Ba2Bi3 has no forbidden gap: it is a metal.

The forbidden gap in Ag2BaSnS4 amounts to around 1.88 eV.

It takes 5.9 eV to lift an electron across the forbidden gap of BaTeH2(OF2)2.

With a forbidden gap of approximately 5.59 eV, Ba3Y4O9 is an insulator.

Another example is Ba3(VO4)2, with a forbidden gap of 3.8 eV.

BaSn2S5 (Eg = 2.35 eV) is a semiconductor.